CeNiGe2 is a metallic conductor, and has no band gap. CeAu2Si2 has no band gap: it is a metal. The accepted value for the band gap of BaCeCuS3 is 1.8 eV. CePtIn is a metal ($E_g$ = 0 eV). The band gap of CeTi2O6 is around 2.7 eV. CePt has no band gap: it is a metal.